The conduction band of Tb4O4Se3 lies about 1.38 eV above its valence band. CsZnErSe3's band gap is about 2.63 eV. For BaHgSe2, the band gap is 1.56 eV. Eu3Ag2Ge2Se8's band gap is 2.0 eV.